- Tm2ZnS4 (Pnma): unit cell (measured) a = 13.31 Å, b = 7.77 Å, c = 6.29 Å, 23.2 Å³ per atom
- PbCrO4 (P21/c): unit cell (measured) b = 7.44 Å
- Mn(BiTe2)2 (R-3m, powder, 295 K): unit cell (measured) a = 4.32 Å, c = 40.89 Å
- NaAlP2O7 (P21/c): unit cell (measured) 10.9 Å³ per atom
- CHON2 (P41212, 102 K): unit cell (measured) a = 6.84 Å, c = 18.82 Å, 11.0 Å³ per atom
- Ta3O7F (Cmmm, powder, orthorhombic Ta3O7F, Cmmm setting): unit cell (measured) c = 3.91 Å
- NaDyS2 (R-3m, powder): unit cell (measured) a = 3.98 Å, c = 19.9 Å
- RhSb2 (P21/c, powder): unit cell (measured) a = 6.62 Å, b = 6.56 Å, c = 6.69 Å
- SiPd2 (P-62m): unit cell (measured) a = 6.5 Å, c = 3.43 Å, 13.9 Å³ per atom
- LaPt3 (Pm-3m): unit cell (measured) a = 4.07 Å, 16.9 Å³ per atom
- Mn3Sb (Pm-3m): unit cell (measured) a = 4 Å
- Bi4Cl3IO4 (P4/nmm): unit cell (measured) a = 3.9 Å